Te2P2O9 is a wide-gap material whose band gap is 4.3 eV. Cd4P2Cl3 is a semiconductor whose band gap is 2.21 eV. What is the band gap of AlP? It is 2.45 eV. Take the band gap of BaGe7P12 to be 1.6 eV.